Bi2Te2Se is characterized by a band gap of 0.3 eV.

What is the band gap of CsNi2Se2? It has none, as it is a metal.

With a band gap of 2.66 eV, Sr4V2(Se2O7)3 is a semiconductor.

Hg4BiSe2Cl5 is a semiconductor. Its band gap is around 2.53 eV.

How wide is the band gap in SnS1.7Se0.3? It's about 1.87 eV.

The band gap in Na2ZnGe2Se6 amounts to about 2.36 eV.